Consider ZrIrSb, which has an energy gap of approximately 1.9 eV. ZrTe₅ is a narrow-gap material with an energy gap of 0.07 eV.